Some typical values of the bandgap are 3.7 eV for K₂Zn₃S₄, 3.75 eV for BaGa₂SiS₆, 2.33 eV for Pb3.0SBr2.6I1.5 and 2.05 eV for Mg₂SnS₄.